The conduction band of Cu2ZnSn0.5Si0.5S4 lies about 1.7 eV above its valence band.

What is the band gap of Mg2Cu? It has none, as it is a metal.

Consider copper germanium sulphide (Cu2GeS3), which has a band gap of 1.59 eV.

CeInCu2 is a metal, with no band gap.

YbCu2Si2 is metallic, so its band gap is 0 eV.

Consider Cu0.2Ag0.8InTe2, which has a band gap of about 0.93 eV.